According to lab measurements, FePt0.8Ni0.2 (P4/mmm) has a unit cell of c = 3.697 Å.

According to lab measurements, Zn3(AsO3)2 (P21/c, 120 K) has a unit cell of a = 8.244 Å, b = 5.178 Å, c = 15.822 Å.

According to lab measurements, ScAlO3 (Pnma, 293 K) has a unit cell of a = 5.231 Å, b = 7.2 Å, c = 4.936 Å, 9.30 Å³ per atom.

According to lab measurements, TbMn6Sn6 (P6/mmm) has a unit cell of a = 5.53 Å, c = 9.023 Å, 18.38 Å³ per atom.

According to lab measurements, Mn3Fe2Ge3O12 (Ia-3d) has a unit cell of a = 12.087 Å, 11.04 Å³ per atom.

According to lab measurements, ZrClO0.43 (R-3m) has a unit cell of a = 3.496 Å, c = 27.06 Å.

According to lab measurements, W0.882Nb0.118O2.941 (P4/nmm, 298 K) has a unit cell of a = 5.296 Å, c = 3.853 Å.

According to lab measurements, La2ZnPtO6 (P21/c, powder) has a unit cell of a = 5.594 Å, b = 5.688 Å.

In the laboratory, CaNb2O6 (Pbcn, powder) shows a unit cell of a = 14.986 Å, b = 5.748 Å, c = 5.225 Å.

According to lab measurements, SbBrF8 (Pcca) has a unit cell of a = 10.12 Å, b = 5.81 Å, c = 10.95 Å, 16.10 Å³ per atom.

According to lab measurements, KLiH2WO5 (Pbca, 293 K) has a unit cell of a = 7.767 Å, b = 12.876 Å, c = 10.671 Å, 13.34 Å³ per atom.

According to lab measurements, DyAsRuO (P4/nmm, 295 K) has a unit cell of a = 4.017 Å, c = 8.033 Å, 16.20 Å³ per atom.

In the laboratory, CdI2 (R-3m) shows a unit cell of a = 4.24 Å, c = 102.53 Å, 35.47 Å³ per atom.

According to lab measurements, CuH13C4N5Cl4 (P21/c, 295 K) has a unit cell of 11.44 Å³ per atom.

In the laboratory, AgF (Fm-3m) shows a unit cell of a = 4.92 Å, 14.89 Å³ per atom.

According to lab measurements, CsB9O14 (P2221) has a unit cell of a = 8.732 Å, b = 8.767 Å, c = 15.736 Å, 12.55 Å³ per atom.

In the laboratory, In0.96004Bi0.03996 (I4/mmm, 78 K) shows a unit cell of c = 4.997 Å.

According to lab measurements, C6H4O2NSF3 (P21/c, 293 K) has a unit cell of 12.16 Å³ per atom.

In the laboratory, NbFeGe (Ima2) shows a unit cell of a = 7.196 Å, b = 11.193 Å, c = 6.493 Å.

In the laboratory, CaCO3 (Ama2, 293 K) shows a unit cell of a = 8.472 Å, b = 7.157 Å, c = 4.127 Å, 12.51 Å³ per atom.

According to lab measurements, Li2Mn3FeO8 (Fd-3m, 295 K) has a unit cell of a = 8.237 Å.

In the laboratory, H5C3BrN2O (P21/c, 173 K) shows a unit cell of 11.36 Å³ per atom.

According to lab measurements, Li4H10C8O13 (C2221, 120 K) has a unit cell of a = 5.564 Å, b = 9.301 Å, c = 24.992 Å, 9.24 Å³ per atom.

According to lab measurements, LuPO4 (I41/amd) has a unit cell of a = 6.783 Å, c = 5.947 Å, 11.40 Å³ per atom.

In the laboratory, Al1.995Fe0.005SiO5 (Pnma) shows a unit cell of a = 7.674 Å.

According to lab measurements, Mn(BiSe2)2 (C2/m) has a unit cell of a = 13.384 Å, b = 4.093 Å, c = 15.224 Å.

In the laboratory, C6H34B6CrP2 (Pbca, 198 K) shows a unit cell of a = 16.404 Å, b = 13.744 Å, c = 16.728 Å.

In the laboratory, Mn3Pt (Pm-3m) shows a unit cell of a = 3.833 Å, 14.08 Å³ per atom.

According to lab measurements, TlFeSe2 (C2/m) has a unit cell of 25.75 Å³ per atom.

According to lab measurements, KZn2BBr2O3 (R32, 293 K) has a unit cell of a = 4.962 Å, c = 28.199 Å.

In the laboratory, Na3B6NO13 (Pnma) shows a unit cell of a = 12.589 Å, b = 10.015 Å, c = 7.679 Å, 10.52 Å³ per atom.

In the laboratory, K2TeO4 (Pnma) shows a unit cell of a = 7.9 Å, b = 6.25 Å, c = 10.5 Å, 18.52 Å³ per atom.